Laboratory data

CuBr2 (C2/m, by heat capacity, on crystalline flakes) | measured | Néel temperature 74 K
Pr2CuO4 (I4/mmm, of the Cu moments, by neutron scattering, for Cu) | measured | Néel temperature 284 K
TmCo2Ge2 (I4/mmm, of the Tm moments, by magnetisation and specific heat, on a single crystal, for Tm) | measured | Néel temperature 2.2 K
CeMg2Cu9 (P63/mmc, by heat capacity and resistivity, on a single crystal) | measured | Néel temperature 2.1 K
KMnF3 (I4/mcm, by photopyroelectric calorimetry, on a single crystal) | measured | Néel temperature 87 K
CeRh2Si2 (I4/mmm, from a cusp in the magnetisation, on a single crystal) | measured | Néel temperature 36 K
Ba2FeSbS5 (Pnma, by neutron diffraction, on a powder) | measured | Néel temperature 12 K
NdBi (Fm-3m) | measured | Néel temperature 24 K
As2CeNi2 (I4/mmm, roughly, of the Ce moments, for Ce) | measured | Néel temperature 5 K
FeCO3 (R-3c, by Mössbauer spectroscopy) | measured | Néel temperature 38 K
CsCuCl3 (P6122, by neutron diffraction, on a single crystal) | measured | Néel temperature 11 K
Sr3ZnIrO6 (R-3c, roughly, by neutron diffraction, on a powder) | measured | Néel temperature 17 K